Yb(MnSb)2 and KSnSb have band gaps of 0.4 and 0.54 eV, respectively.

Going from Ca3AlSb3 to RbSb, the band gap rises from 0.65 eV to 0.88 eV.